| Crystal | Gap (eV) |
|---|---|
| RuTe2 | 0.25 |
| Ba2CdTeO6 | 3.3 |
| Cs2TeBr6 | 2.2 |
| Ge8Sb2Te11 | 0.58 |
| In4Te3 | 0.48 |
| Ga2Te3 | 1.1 |
| ZnIn2Te4 | 1.4 |
| Ge3Bi2Te6 | 0.24 |
| GaTe0.6Se0.4 | 1.78 |
| Te | 0.33 |